NaBi(WO4)2 ($E_g$ = 3.47 eV) is a wide-gap material. Cu2WO4 is a semiconductor with a bandgap of around 1.97 eV. Sodium tetratungstate has a 3.1 eV bandgap. The bandgap of tungsten trioxide (WO3) is about 2.7 eV. Going from MoWS4 to CsTaWO6, the bandgap rises from 1.4 eV to 3.5 eV.